Values from experiment

formula & method & value [GPa] \\
\hline
Cd(GaS2)2 (I-4): Pressure above which Cd/Ga cation disorder sets in (attributed to a defect-chalcopyrite to defect-stannite change), on compression at room temperature, judged from Raman widths and intensities & experiment & 9 \\
AlN (Fm-3m, powder): Pressure of the wurtzite-rocksalt phase boundary of AlN (equal Gibbs energies) at 1000-2000 K, lower end of the measured range of 11-12 GPa; wurtzite is stable below it and rocksalt above it & experiment & 11 \\
LiVCuO4 (Imma, powder): Approximate quasi-hydrostatic pressure (compression, not biaxial strain) at which orthorhombic LiCuVO4 transforms to a monoclinic phase at room temperature; the change reverses on release of pressure & experiment & 20 \\
NaHO (P21/m): Zero-pressure bulk modulus K0 of NaOH in its high-pressure phase V (the Pbcm form), from an equation-of-state fit; the value for that phase itself, not a difference from the P21/m phase & experiment & 29.7 \\
AgC4N3 (Ima2, powder): Hydrostatic pressure by which the powder has changed reversibly from the orthorhombic Ima2 phase to a related phase of monoclinic or lower symmetry; an upper bound on the transition, with Ima2 still stable at 0.615 GPa & experiment & 0.672 \\
K2Fe4Se5 (I4/m, Fe-vacancy-ordered tetragonal, 300 K): vacancy order-disorder transition, I4/m to I4/mmm & experiment & 12 \\
C22H14 (P-1, powder): Zero-pressure bulk modulus B0 of pentacene, from a Murnaghan fit to the unit-cell volume measured under hydrostatic pressure from 0 to 9 GPa (uncertainty 1.0 GPa; fitted V0 = 696.0 A^3, B0' = 6.4) & experiment & 9.6 \\
BaCa(CO3)2 (P21/m, barytocalcite, monoclinic, 293 K): barytocalcite (P21/m) to post-barytocalcite (Pm), on compression & experiment & 5.5 \\
GaSe (R3m): Approximate onset pressure of the transition from layered GaSe to the rocksalt phase on compression at room temperature, in a crystal with coexisting epsilon and gamma (R3m) stacking; rocksalt appears above this pressure (a transition pressure, not an enthalpy) & experiment & 22 \\
C2H8N2 (P21/c, 296 K): Pressure at which 1,2-diaminoethane is found at 296 K as phase I-gamma (P21/c, a axis doubled, Z=4); at 1.1 GPa it is still phase I-beta (Z=2) & experiment & 1.5 \\
AgBr (Fm-3m, powder): Pressure at which rocksalt AgBr transforms on compression to the monoclinic KOH-type (P21/m) structure; rocksalt is the stable phase below it. Uncertainty 0.4 GPa & experiment & 7.9 \\
GaSe (P63/mmc): Indentation hardness of GaSe doped with 0.15 wt% Al (assigned by the authors to Ga and interstitial sites, not Se sites), raised from 0.87 GPa in pure GaSe & experiment & 2.27 \\
CeRuPO (P4/nmm): Approximate critical pressure at which magnetic order (antiferromagnetic by then) vanishes, leaving a paramagnetic ground state & experiment & 3 \\
CdS (F-43m, nanostructure): Approximate pressure at which zinc-blende CdS nanoparticles transform to rocksalt on compression; the transition has a large hysteresis and lies well above the roughly 3 GPa of bulk CdS & experiment & 6 \\
TiSi2 (Fddd, powder): Approximate pressure up to which TiSi2 keeps its C54 structure on compression at ambient temperature (the highest pressure reached, with no transition seen, so a lower bound on any transition pressure) & experiment & 52 \\
Gd (R-3m, distorted fcc to monoclinic, 300 K): distorted fcc to monoclinic post-dfcc phase (onset, nonhydrostatic) & experiment & 53 \\
PbClF (P4/nmm): Approximate pressure at which tetragonal (P4/nmm) PbFCl transforms to an orthorhombic phase on compression, by X-ray diffraction & experiment & 18 \\
ZrSiO4 (I41/amd, 296 K): Resistance of the cell volume to hydrostatic pressure, the isothermal bulk modulus -V dP/dV at zero pressure, from a third-order Birch-Murnaghan fit up to 8.47 GPa at room temperature (V0 = 261.08 Å^3, K' = 4.76) & experiment & 224.9 \\
VC (Fm-3m, powder): Resistance of the cell volume to pressure, -V dP/dV at zero pressure (bulk modulus), of carbon-deficient VC0.85, from nearly hydrostatic compression up to 53 GPa (positive: the volume shrinks with pressure; uncertainty 11 GPa) & experiment & 258 \\
Bi2Te3 (R-3m, rhombohedral alpha): alpha (R-3m) to beta (C2/m), increasing pressure & experiment & 8 \\
ZnSe (P63mc): Elastic constant c12, in cubic axes, of ZnSe in the zinc-blende form instead of wurtzite (the zinc-blende value itself, not a difference) & experiment & 48.8 \\
BeO (P63mc): Pressure at which wurtzite BeO begins to transform to the rocksalt structure on static compression; the wurtzite phase persists alongside up to 175 GPa & experiment & 137 \\
MgWO4 (P2/c, wolframite): onset of wolframite to high-pressure phase (tentatively triclinic P-1, CuWO4-like), on compression & experiment & 26 \\
FeSi (P213, powder): Onset pressure, on compression, of the change of FeSi from the P213 (B20) structure to the CsCl (B2) structure with laser heating to about 2300 K (uncertainty 2 GPa) & experiment & 29 \\